Another example is nickel(II) chloride (NiCl2), with a band gap of 4.7 eV.

Potassium lead chloride (KPb2Cl5) is characterized by a band gap of around 4.79 eV.

How wide is the band gap in Hg3AsS4Cl? It's 2.41 eV.

Bi12O15Cl6 is a semiconductor. Its band gap is 2.54 eV.

Another example is CsAgCl2, with a band gap of approximately 4.17 eV.

Rubidium hexachlorotellurate (Rb2TeCl6) is a semiconductor with a band gap of 2.38 eV.